Reported measurements

By experiment, one obtains for Ba1.98Eu0.02SiO4 (Pnma) a unit cell of a = 7.5 Å.